Experimental results

TiAl2 (I41/amd, polycrystal): Solid solubility limit of Ni in HfGa2-type TiAl2 at 900 C: the greatest Ni content, in percent of all atoms, that the phase dissolves in equilibrium with the ternary Al-Ni-Ti phases (site taken by Ni not determined) | lab-measured | value 2 at.% Ni